[lab-measured] Cs2ZnBr4 (Pnma): unit cell = a = 10.196 Å, b = 7.77 Å, c = 13.517 Å, 38.24 Å³ per atom